NbPtGe
Bandgap: 0 eV

PtNb
Bandgap: 0 eV

PtSb2
Bandgap: 0.1 eV

CePtSi2
Bandgap: 0 eV

CaPtIn2
Bandgap: 0 eV

PtS2
Bandgap: 0.95 eV

SrPtGe3
Bandgap: 0 eV

Li2PtO3
Bandgap: 2.3 eV

CePt3B
Bandgap: 0 eV

Pt5Th
Bandgap: 0 eV